The conduction band of Bi2Zr2O7 lies 2.27 eV above its valence band.

For Zr, the band gap is zero.

Take the band gap of ZrW2O8 to be 4.0 eV.

The band gap of ZrAl is 0 eV, as it is metallic.